K₄Hf₃Se₁₄'s band gap is around 2.02 eV.

RbH₃(SeO₃)₂ (E_g = 4.84 eV) is a wide-gap material.

The band gap of Hg0.316Cd0.684Se is about 1.03 eV.

Consider Sr₃Sc₂Cu₂S₂O₅, which has a band gap of around 3.14 eV.

NaSc(SeO₃)₂ (E_g = 5.5 eV) is an insulator.

Take the band gap of BaSr₂Sc₂Cu₂S₂O₅ to be approximately 3.21 eV.